FeP2
Bandgap: 0.37 eV

K2FeGe3Se8
Bandgap: 1.95 eV

BaZr0.92Fe0.08O3
Bandgap: 3.2 eV

Ni0.5Zn0.5Fe2O4
Bandgap: 2.02 eV

CeFe2Al10
Bandgap: 0.06 eV

Ca3Fe2Cl2O5
Bandgap: 2.08 eV

Lu0.5Sc0.5FeO3
Bandgap: 1.75 eV

La4FeSb2S10
Bandgap: 1.0 eV

Fe2O3
Bandgap: 2.2 eV

NaIn0.9Fe0.1O2
Bandgap: 2.8 eV